{"formula": "TaAs (I41md, film, 18.1 nm, (001) face)", "source": "measured", "unit cell": "a = 3.45 Å, c = 11.71 Å"}
{"formula": "ErBPd3 (Pm-3m)", "source": "measured", "unit cell": "a = 4.12 Å, 14.0 Å³ per atom"}
{"formula": "Ca2ZnSi2O7 (P-421m)", "source": "measured", "unit cell": "a = 7.83 Å, c = 5.01 Å, 12.8 Å³ per atom"}
{"formula": "WTe2 (Pmn21, 113 K)", "source": "measured", "unit cell": "a = 3.48 Å, b = 6.25 Å, c = 14.02 Å"}
{"formula": "AgHgSI (Pmma)", "source": "measured", "unit cell": "a = 10.16 Å, b = 4.65 Å, c = 9.85 Å"}
{"formula": "AgGaS2 (I-42d, chalcopyrite, 298 K)", "source": "measured", "unit cell": "a = 5.76 Å, c = 10.31 Å"}
{"formula": "NiCl2C8H8N4 (I4122, powder, tetragonal diamond-like coordination network, 20 K)", "source": "measured", "unit cell": "a = 7.34 Å, c = 19.48 Å"}
{"formula": "C16H10Br12 (P-1, 298 K)", "source": "measured", "unit cell": "a = 8.26 Å, b = 8.48 Å, c = 10.85 Å"}
{"formula": "C2H4O3N5 (P21/c, 173 K)", "source": "measured", "unit cell": "9.8 Å³ per atom"}
{"formula": "ZrRuP (P-62m, powder)", "source": "measured", "unit cell": "a = 6.46 Å, c = 3.78 Å"}
{"formula": "KVP2S7 (C2)", "source": "measured", "unit cell": "a = 8.56 Å, b = 9.58 Å, c = 6.33 Å"}
{"formula": "Bi7O5F11 (C2, powder, 293 K)", "source": "measured", "unit cell": "a = 13.52 Å, b = 5.53 Å, c = 9.19 Å"}
{"formula": "Zr5Sn4 (P63/mcm, powder, hexagonal Ti5Ga4-like filled Mn5Si3 type (Ti5Si4 type in paper))", "source": "measured", "unit cell": "a = 8.77 Å"}
{"formula": "CaAl2Si2O8 (P-1)", "source": "measured", "unit cell": "12.8 Å³ per atom"}
{"formula": "C7H7N2O3 (P-1, 100 K)", "source": "measured", "unit cell": "8.9 Å³ per atom"}
{"formula": "FeCr2S4 (Fd-3m, powder, normal spinel)", "source": "measured", "unit cell": "a = 10 Å"}
{"formula": "Sr2Fe0.47Ni0.50Te0.94O6 (C2/m, 295 K)", "source": "measured", "unit cell": "b = 5.6 Å"}
{"formula": "RbB5O8 (Pbca)", "source": "measured", "unit cell": "a = 7.55 Å, b = 11.86 Å, c = 14.81 Å, 11.8 Å³ per atom"}
{"formula": "CoAsS (Pca21)", "source": "measured", "unit cell": "a = 5.59 Å, b = 5.59 Å, c = 5.57 Å, 14.5 Å³ per atom"}
{"formula": "H4C3I2O2 (P21/c, 130 K)", "source": "measured", "unit cell": "16.4 Å³ per atom"}
{"formula": "LiMgCoF6 (P42/mnm)", "source": "measured", "unit cell": "a = 4.6 Å, c = 9.05 Å"}
{"formula": "ZnBi2B2O7 (Pba2, 293 K)", "source": "measured", "unit cell": "a = 10.82 Å, b = 11.02 Å, c = 4.88 Å, 12.1 Å³ per atom"}
{"formula": "Er0.75Y0.25FeO3 (Pnma, 295 K)", "source": "measured", "unit cell": "c = 5.27 Å"}
{"formula": "C11H7 (P21, 150 K)", "source": "measured", "unit cell": "9.5 Å³ per atom"}
{"formula": "H10PbC6I4N2 (Pc, 293 K)", "source": "measured", "unit cell": "17.4 Å³ per atom"}
{"formula": "HfIr3 (Pm-3m)", "source": "measured", "unit cell": "a = 3.93 Å, 15.1 Å³ per atom"}
{"formula": "ZnInGaO4 (R-3m)", "source": "measured", "unit cell": "a = 3.3 Å, c = 26.02 Å"}
{"formula": "BaIn2Te4 (Cccm, 298 K)", "source": "measured", "unit cell": "a = 7.14 Å, b = 12.03 Å, c = 12.11 Å"}
{"formula": "CdAu (Pmma)", "source": "measured", "unit cell": "a = 4.76 Å, b = 3.15 Å, c = 4.86 Å, 18.3 Å³ per atom"}
{"formula": "Cs2AgSbCl6 (Fm-3m, 213 K)", "source": "measured", "unit cell": "a = 10.66 Å"}
{"formula": "Ba4MnGa2S6F4 (Cmce, 293 K)", "source": "measured", "unit cell": "a = 18.83 Å, b = 6.16 Å, c = 12.8 Å, 21.8 Å³ per atom"}
{"formula": "LaAlGe (I41md, LaPtSi-type tetragonal, 250 K)", "source": "measured", "unit cell": "a = 4.33 Å, c = 14.81 Å"}